Some typical values of the gap are 0 eV for V₂GeN and 0 eV for V₃Sb₂.